Measured properties

Task: give the experimental result for IrGa2.76Zn0.24 (P42/mnm).
Answer: unit cell a = 6.508 Å, c = 6.564 Å

Q: What unit cell has been measured for Y (P63/mmc)?
A: a = 3.647 Å, c = 5.731 Å, 33.01 Å³ per atom.

Task: give the experimental result for CuH6C3N4O4 (R-3, 100 K).
Answer: unit cell a = 21.576 Å, c = 8.904 Å, 11.08 Å³ per atom

Task: give the experimental result for LaCeRu4 (Fd-3m).
Answer: unit cell a = 7.619 Å

Task: give the experimental result for ZnB12H10O24 (P21/c, 296 K).
Answer: unit cell 8.94 Å³ per atom

Q: What unit cell has been measured for LiEuH3 (Pm-3m)?
A: a = 3.788 Å, 10.87 Å³ per atom.

Task: give the experimental result for Zr1.8Nb0.2AlC (P63/mmc).
Answer: unit cell a = 3.296 Å, c = 14.508 Å

Q: What unit cell has been measured for CsNa2BO3 (Pmmn)?
A: b = 6.263 Å.

Q: What unit cell has been measured for Na5Ti2Si2PO13 (P-1)?
A: 12.01 Å³ per atom.

Task: give the experimental result for Nb2NiO6 (Pbcn).
Answer: unit cell a = 14.032 Å, b = 5.687 Å, c = 5.033 Å, 11.16 Å³ per atom

Task: give the experimental result for C4H4BrN (C2/m, 295 K).
Answer: unit cell 12.27 Å³ per atom

Task: give the experimental result for Hg(SCN)2 (C2/m).
Answer: unit cell a = 10.878 Å, b = 4.042 Å, c = 6.435 Å